Reported measurements

[experimental] BaFeO3 (Pm-3m): Critical magnetic field that turns the helical spin order ferromagnetic when all the Ba in cubic BaFeO3 is replaced by Sr (SrFeO3); it rises from 0.3 T in BaFeO3: value = 39 T